| Compound | Band-gap energy (eV) |
|---|---|
| cobalt gallate | 3.55 |
| gallium monophosphide | 2.26 |
| GaAs0.2Sb0.8 | 0.68 |
| copper gallium ditelluride | 1.23 |
| copper gallium selenide | 1.68 |
| In0.8Ga1.2HgSe4 | 1.89 |
| Ga3Zr5 | 0 |
| CoGa3 | 0 |
| Ga4SnSe7 | 2.55 |
| In0.99Ga0.01As | 0.41 |